Experimental results

Experiment gives FeSe (P4/nmm, tetragonal) a bulk modulus of 30 GPa.
Experiments find that FeBO3 (R-3c, powder) has a bulk modulus of 188 GPa.
Experiments find that ZrSiTe (P4/nmm) has a bulk modulus of 41 GPa.
Experiments find that Cr3C2 (Pnma, powder) has a bulk modulus of 292 GPa.
Experiment gives GeTe (R3m) a bulk modulus of 37 GPa.
Experiment gives Cr2Mo3O12 (P21/c, powder, monoclinic P2_1/a (alpha)) a bulk modulus of 29 GPa.
Experiment gives MnB2 (P6/mmm, powder) a bulk modulus of 170 GPa.
Experiments find that B (Pnnm, powder, gamma-orthorhombic (B28)) has a bulk modulus of 237 GPa.